CuGa0.95In0.05S2 has a bandgap of 2.41 eV. CuTh2 has no bandgap: it is a metal. With a bandgap of 2.35 eV, Rb1.54Cu0.77Ti7.23O16 is a semiconductor. Copper antimony disulphide (CuSbS2) possesses a bandgap of 1.5 eV. Cuprous nitride (Cu3N) is characterized by a bandgap of 1.75 eV. CuSeTe is a metallic conductor, and has no bandgap.